Measured properties

ZrO2 (P21/c, powder, 298 K): Lower end of the pressure interval (5.7 to 7.0 GPa) in which monoclinic ZrO2 transforms to the orthorhombic I phase on hydrostatic compression at 298 K | measured | value 5.7 GPa
B (R-3m, 293 K): Zero-pressure bulk modulus describing how the cell volume of beta-rhombohedral boron (not the alpha form) shrinks under pressure up to 102 GPa at 293 K (third-order Birch-Murnaghan fit, K' = 3.4) | measured | value 183 GPa